FeGa2.724Al0.276 exhibits a forbidden gap of 0.42 eV. NdGa2 has a forbidden gap of 0 eV. It is a metal.